Band gap
- CsGeB3O7: 5.76 eV
- TiO2 (rutile): 3.0 eV
- gallium(III) iodate: 3.94 eV
- CuTaO3: 2.23 eV
- chromium(III) oxide chloride: 2.8 eV
- SiHO0.14: 2.47 eV
- bismuth zirconate (Bi2Zr2O7): 2.27 eV
- lead hafnate (PbHfO3): 3.4 eV
- europium(III) oxide (Eu2O3): 4.3 eV
- dibismuth tetroxide (BiO2): 2.0 eV